[experimental] Zn0.95Mn0.05O (P63mc, nanostructure, hexagonal wurtzite, UV-vis absorption, 300 K): band gap = 3.2 eV
[experimental] NaBi3O4Cl2 (I4/mmm, UV-vis diffuse reflectance): band gap = 3.0 eV
[experimental] Li2CdSiS4 (Pmn21): band gap = 3.8 eV
[experimental] GaSb0.95Bi0.05 (F-43m, zinc blende alloy, FTIR transmittance / optical absorption, 300 K): band gap = 0.5 eV
[experimental] LiZnN (F-43m, photoacoustic spectroscopy): band gap = 2.0 eV
[experimental] Al0.49Ga0.51N (F-43m, picosecond ultrasonics): band gap = 4.5 eV
[experimental] MoTe2 (P63/mmc, 2H, near-infrared transmission in diamond anvil cell, 300 K): band gap = 0.9 eV
[experimental] Cd0.968Cu0.032Te (P63mc, film, UV-Vis absorption): band gap = 1.4 eV